IrSn2 has no band gap: it is a metal. The band gap of CsSmGeSe4 is approximately 2.2 eV. The band gap of B4Rh4Sm is 0 eV, as it is metallic. Sm2Ti2O7 has a band gap of about 3.5 eV. Sm2Te3 exhibits a band gap of 0.7 eV. The valence and conduction bands of CuSm3GeS7 are separated by 2.29 eV. SmOCl is a wide-gap material whose band gap is 4.74 eV. For SmNbO4, $E_g$ = 4.95 eV. The accepted value for the band gap of Sm2Mn3Sb4S12 is 1.5 eV. SiZr3 is metallic, so its band gap is 0 eV.